Forbidden gap
- K0.5Bi0.5TiO3: 3.01 eV
- Fe(IO₃)₃: 2.1 eV
- C₁₈H₁₀Cl₂O₂S₂: 2.08 eV
- Pb₂WO₅ (C2/m): 3.9 eV
- PbTa₄O₁₁: 3.8 eV
- Sc₂O₃: 6.0 eV